Some typical values of the band gap are 0.94 eV for AgInSnSe4, 0.23 eV for AgFeSe2, 1.55 eV for silver arsenate and 3.72 eV for silver(I) selenite (Ag2SeO3).